| Compound | E_g (eV) |
|---|---|
| CuBr | 2.99 |
| CuAlBr₂Cl₂ | 4.39 |
| Cu2ZnSn0.5Ge0.5S4 | 1.94 |
| Cu₃V₂O₈ | 2.0 |
| CuB₂O₄ | 4.0 |
| Cu₂BaSnSe₄ | 1.72 |